The accepted value for the band gap of BaCuSeF is 3.0 eV. The valence and conduction bands of CuGaSSe are separated by 2.08 eV. CuInGeSe4 and copper tantalum nitride have band gaps of 1.26 and 1.5 eV, respectively. The accepted value for the band gap of CGSe (CuGaSe2) is approximately 1.68 eV. K2Cu2Sn2Se6's band gap is 1.04 eV.